Another example is lithium nickel dioxide (LiNiO2), with a band gap of about 0.4 eV.

For lithium strontium hexafluoroaluminate, E_g = 10.4 eV.

For Li0.016Ni0.984O, the band gap is 3.85 eV.

The accepted value for the band gap of LiMgP is approximately 2.43 eV.

Lithium zinc thiophosphate (LiZnPS4) and lithium aluminum selenide (LiAlSe2) have band gaps of 3.38 and 3.6 eV, respectively.